Another example is Nb₂O₅, with an energy gap of approximately 3.4 eV.

Ag₂SO₄ possesses an energy gap of around 3.86 eV.